The accepted value for the band gap of LiLu(MoO4)2 is 3.58 eV. ScV0.3P0.7O4 has a 3.94 eV band gap. The valence and conduction bands of calcium pyroantimonate (Ca2Sb2O7) are separated by approximately 4.02 eV. Consider uranyl oxide (UO3), which has a band gap of 2.3 eV. Take the band gap of strontium gallate to be 4.7 eV. What is the band gap of Tb4Ti(SeO)4? It is 0.33 eV.